RbZn₄As₃ is a semiconductor whose band gap is about 0.58 eV.

Cs₃ZnI₅ is a wide-gap material with a band gap of 4.33 eV.